Bi2Te1.6S1.4 exhibits a band gap of about 0.2 eV.

CuBi(WO4)2 is a semiconductor. Its band gap is 1.8 eV.